IrAsSb ($E_g$ = 0.4 eV) is a narrow-gap material. The bandgap in SrIr4In2Ge4 amounts to 0.25 eV.